Bi₄Br₃IO₄ is characterized by a band gap of 2.02 eV. Another example is antimony sulfide bromide (SbSBr), with a band gap of approximately 2.22 eV. How wide is the band gap in potassium hexabromotellurate (K₂TeBr₆)? It's 2.17 eV. BiOBr0.125I0.875 is a semiconductor whose band gap is 1.75 eV.